CdHgC4(SN)4 is a wide-gap material with a band gap of 3.27 eV. What is the band gap of VC? It has none, as it is a metal.